{"formula": "Y2Si2O7 (C2/m, powder, along b, 298.15 to 1773.15 K)", "source": "measured", "linear thermal expansion coefficient [10⁻⁶/K]": 4.66}
{"formula": "MgAl2O4 (Fd-3m, polycrystal, 343 to 1873 K)", "source": "measured", "linear thermal expansion coefficient [10⁻⁶/K]": 10.3}
{"formula": "TiB2 (P6/mmm, powder, in the basal plane, 300 K)", "source": "measured", "linear thermal expansion coefficient [10⁻⁶/K]": 5.9}
{"formula": "Y3Al5O12 (Ia-3d, 295 to 1673 K)", "source": "measured", "linear thermal expansion coefficient [10⁻⁶/K]": 8.9}
{"formula": "CoTeO4 (P21/c, powder, along b, 298 K)", "source": "measured", "linear thermal expansion coefficient [10⁻⁶/K]": 11.36}
{"formula": "Mg3N2 (Ia-3, film, 100 nm, 300 to 900 K)", "source": "measured", "linear thermal expansion coefficient [10⁻⁶/K]": 11.4}
{"formula": "Zr2Co0.889Ni0.111 (I4/mcm, 303 to 573 K)", "source": "measured", "linear thermal expansion coefficient [10⁻⁶/K]": 9}
{"formula": "ZnO (P63mc, along c, 300 K)", "source": "measured", "linear thermal expansion coefficient [10⁻⁶/K]": 2.49}
{"formula": "FeBO3 (R-3c, powder, 295 to 903 K)", "source": "measured", "linear thermal expansion coefficient [10⁻⁶/K]": 8}
{"formula": "Ca4.97Na0.04Ce0.02P2.98Si0.01S0.02O12.03F0.92Cl0.06H0.03 (P63/m, along c, 295 to 1173 K)", "source": "measured", "linear thermal expansion coefficient [10⁻⁶/K]": 13.7}
{"formula": "Zn3V2O8 (Cmce, along b, 299 to 873 K)", "source": "measured", "linear thermal expansion coefficient [10⁻⁶/K]": 13.4}
{"formula": "NaCl (Fm-3m, 298 to 573 K)", "source": "measured", "linear thermal expansion coefficient [10⁻⁶/K]": 43}
{"formula": "Ca3TaGa1.5Al1.5Si2O14 (P321, in the basal plane, 295 to 1473 K)", "source": "measured", "linear thermal expansion coefficient [10⁻⁶/K]": 8.44}
{"formula": "Y0.744Nd0.003Sm0.008Gd0.039Tb0.010Dy0.071Ho0.036Er0.015Tm0.005Yb0.033Lu0.016Pb0.002Th0.015U0.003P0.861As0.102Si0.012O4 (I41/amd, 303 to 1063 K)", "source": "measured", "linear thermal expansion coefficient [10⁻⁶/K]": 6}
{"formula": "In (I4/mmm, 293 K)", "source": "measured", "linear thermal expansion coefficient [10⁻⁶/K]": 32}
{"formula": "Mo (Im-3m, 293 K)", "source": "measured", "linear thermal expansion coefficient [10⁻⁶/K]": 5.07}
{"formula": "Au (Fm-3m, 293 K)", "source": "measured", "linear thermal expansion coefficient [10⁻⁶/K]": 14.1}
{"formula": "FeSiO3 (Pbca, 293 K)", "source": "measured", "linear thermal expansion coefficient [10⁻⁶/K]": 9.67}
{"formula": "CoS2 (Pa-3, powder, 288 to 338 K)", "source": "measured", "linear thermal expansion coefficient [10⁻⁶/K]": 12.89}
{"formula": "LiInS2 (Pna21, orthorhombic wurtzite-type (beta-NaFeO2 type), along a, 293 K)", "source": "measured", "linear thermal expansion coefficient [10⁻⁶/K]": 9}
{"formula": "UNiGe (Pnma, polycrystal, 300 K)", "source": "measured", "linear thermal expansion coefficient [10⁻⁶/K]": 13.3}
{"formula": "Pr2CuO4 (I4/mmm, powder, along c, 298 to 1123 K)", "source": "measured", "linear thermal expansion coefficient [10⁻⁶/K]": 9.5}
{"formula": "TiO2 (P42/mnm, powder, rutile, along c, 300 to 1373 K)", "source": "measured", "linear thermal expansion coefficient [10⁻⁶/K]": 11}
{"formula": "TiNi (P21/m, along b, 298 to 373 K)", "source": "measured", "linear thermal expansion coefficient [10⁻⁶/K]": 43.8}